Table 1. Bandgap of some solids
Material	Eg (eV)
RbNdTa₂O₇	4.54
strontium yttrium tantalate (Sr₂YTaO₆)	4.7
K₄Ce₂Ta₁₀O₃₀	2.3
terbium (Tb)	0
CsCdTbSe₃	2.67
terbium dioxide	2.0
KTbSe₄	1.65
TbV₂BiO₈	2.62
Tc₂Zr	0
Mo₃Tc	0